## ZnTe (F-43m, 298 K)
Measured results
heat capacity: 49.7 J/(mol K)

## CoSO4 (Cmcm, powder, 298.15 K)
Measured results
heat capacity: 103.6 J/(mol K)

## Mg2Si (Fm-3m, 300 K)
Measured results
heat capacity: 68.01 J/(mol K)

## PbBr2 (Pnma, 298.15 K)
Measured results
heat capacity: 80.1 J/(mol K)

## SrMoO4 (I41/a, 298.15 K)
Measured results
heat capacity: 116.7 J/(mol K)

## MgH2 (P42/mnm, 298.15 K)
Measured results
heat capacity: 35.4 J/(mol K)

## C (Fd-3m, 300 K)
Measured results
heat capacity: 6.183 J/(mol K)

## Ca(OH)2 (P-3m1, 298.15 K)
Measured results
heat capacity: 87.5 J/(mol K)

## La2Hf2O7 (Fd-3m, 298.15 K)
Measured results
heat capacity: 229.4 J/(mol K)

## ZrCl4 (P2/c, 298.15 K)
Measured results
heat capacity: 119.8 J/(mol K)

## Mn3O4 (I41/amd, 298.15 K)
Measured results
heat capacity: 139.7 J/(mol K)

## Zn2GeO4 (R-3, 298.15 K)
Measured results
heat capacity: 131.9 J/(mol K)

## Os (P63/mmc, 298.15 K)
Measured results
heat capacity: 24.7 J/(mol K)

## Er2Ti2O7 (Fd-3m, 298.15 K)
Measured results
heat capacity: 219 J/(mol K)

## ZrB2 (P6/mmm, 298.15 K)
Measured results
heat capacity: 48.24 J/(mol K)

## BN (F-43m, 300 K)
Measured results
heat capacity: 15.96 J/(mol K)

## RuSe2 (Pa-3, powder, 298.15 K)
Measured results
heat capacity: 69.96 J/(mol K)

## MgO (Fm-3m, 300 K)
Measured results
heat capacity: 37.2 J/(mol K)

## Cu3AsS4 (Pmn21, 298.15 K)
Measured results
heat capacity: 190 J/(mol K)

## TiBr3 (R-3, 298.15 K)
Measured results
heat capacity: 101.7 J/(mol K)

## MnCO3 (R-3c, calcite type, 298.15 K)
Measured results
heat capacity: 80.6 J/(mol K)

## Ga2O3 (C2/m, 298.15 K)
Measured results
heat capacity: 92.1 J/(mol K)

## AlPO4 (P3221, 298.15 K)
Measured results
heat capacity: 93.18 J/(mol K)

## LiInSe2 (Pna21, 295 K)
Measured results
heat capacity: 95.08 J/(mol K)